It takes about 3.16 eV to lift an electron across the band gap of Ti0.997V0.003O2. Rb1.56Ni0.78Ti7.22O16 is known to have a band gap of around 2.45 eV. K2Cu2ThS4 exhibits a band gap of 2.17 eV. AlTh2 is a metallic conductor, and has no band gap. AgTh2 has no band gap: it is a metal. ThNF is known to have a band gap of 3.0 eV. For Rh3Th7, the band gap is zero. $E_g$(ThO2) = 5.75 eV. ThPt2 has no band gap: it is a metal. ThPS has a band gap of 0 eV. It is a metal.